Some typical values of the band gap are 2.49 eV for Cu1.10Ga1.09Ge0.91S4, 0.49 eV for NaCu5S3, 2.05 eV for Tl2Hg3S4, 2.0 eV for La5Cu6.33O4S7, 1.65 eV for Cu2MgSn3S8, 4.28 eV for Nd2SO2, 1.53 eV for SnS0.8Se1.2, 3.1 eV for SrY2S4, 0.9 eV for TlS and 2.0 eV for Ag2MnSnS4.